Measured properties

formula & method & unit cell \\
\hline
C8H24AgBiBr7CsN2 (P21, 200 K) & experiment & 14.0 Å³ per atom \\
Fe3Co (Im-3m, 34 nm) & experiment & a = 2.86 Å \\
TeO2 (P212121, 296 K) & experiment & b = 4.88 Å \\
U4Ga20Ni11 (C2/m) & experiment & 15.4 Å³ per atom \\
TiHfZrNbV (Im-3m, BCC solid solution) & experiment & a = 3.36 Å \\
CaCuGe2O6 (P21/c, 100 K) & experiment & 11.7 Å³ per atom \\
Pb0.933Sr0.067Te (Fm-3m, rock salt) & experiment & a = 6.49 Å \\
FeH12C2N2Cl4 (Pccn, 105 K) & experiment & a = 7.16 Å, b = 7.16 Å, c = 19.05 Å, 11.6 Å³ per atom \\
TiSO5 (Pnma, 298 K) & experiment & a = 10.95 Å, b = 5.15 Å, c = 6.43 Å, 13.0 Å³ per atom \\
Cu2CdSnSe4 (I-42m, ceramic, stannite, 300 K) & experiment & a = 5.83 Å, c = 11.4 Å \\
ZnIn2Se4 (I-42m) & experiment & a = 5.71 Å, c = 11.45 Å \\
C7H6N2 (P21, 110 K) & experiment & a = 7.43 Å, b = 5.75 Å, c = 7.63 Å \\
C2H3 (P-1, 296 K) & experiment & 8.5 Å³ per atom \\
Al2O3 (C2/m) & experiment & 9.4 Å³ per atom \\
Ti3SnH0.957 (Pm-3m) & experiment & a = 4.18 Å \\
EuIn2Au (Cmcm) & experiment & a = 4.68 Å, b = 11.05 Å, c = 7.54 Å, 24.4 Å³ per atom \\
YCuSn (P63mc, powder) & experiment & a = 4.51 Å, c = 7.27 Å \\
CdSe (F-43m, film) & experiment & a = 6.08 Å \\
K5Nb3O3F14 (Pmn21, 223 K) & experiment & a = 20.11 Å, b = 7.8 Å, c = 11.49 Å, 18.0 Å³ per atom \\
CsU2P4O16 (C2/c, 100 K) & experiment & 14.6 Å³ per atom \\
CsB(CN)4 (I41/a) & experiment & a = 7.3 Å \\
Sr3LiBe3B3O9F4 (R3m, 153 K) & experiment & a = 10.31 Å, c = 8.35 Å, 11.1 Å³ per atom \\
K3Mg20In14 (Pm-3m, 293 K) & experiment & a = 9.77 Å, 25.2 Å³ per atom \\
EuPdCd (Pnma) & experiment & a = 7.46 Å, b = 4.4 Å, c = 8.64 Å \\